| Material | E_g (eV) |
|---|---|
| Al2Ag2Bi2S3Cl8 | 2.2 |
| lithium chloride | 9.4 |